It takes approximately 1.82 eV to lift an electron across the gap of KSb5S8. Ho2S3 possesses a gap of about 2.58 eV. Nd4InSbS9's gap is 2.12 eV. $E_g$(Na2In2GeS6) = 3.17 eV.